Y3Ir has a band gap of 0 eV. It is a metal. YCo3B2 has a band gap of 0 eV. It is a metal. For yttrium(III) oxide, the band gap is around 5.6 eV. La0.75Y0.25 is a metal (E_g = 0 eV). For Ge2Y, the band gap is zero. For YCo2, the band gap is zero. YGeAu is a metallic conductor, and has no band gap. The valence and conduction bands of YBa2Cu3O6 are separated by around 1.7 eV. What is the band gap of YFe4P12? It has none, as it is a metal. For yttrium vanadate, E_g = 3.7 eV.